What is the gap of UGa2? It has none, as it is a metal.

What is the gap of U2Pd2In? It has none, as it is a metal.